Table 2. Gap of some solids
Material	Eg (eV)
K2Hg3Sn2S8	2.4
SbSn	0
In4SnSe4	1.6
NaInSnS4	2.4
Cs2CdSn3Se8	2.16
Cs2SnI5.28Cl0.72	1.38
BaSn2S5	2.35
RbSn2Br5	3.08
Na2BaSnS4	3.27
In3Sn	0